Measured properties

compound	Curie temperature (experimental) [K]
YbNi2 (Fd-3m, of the Yb moments, by SQUID magnetometry, on a polycrystal, for Yb)	9
LaCoPO (P4/nmm, from Arrott plots of the magnetisation, on a powder)	44